Rh7B3 is a metal, with no band gap. For CeB2Rh2C, the band gap is zero.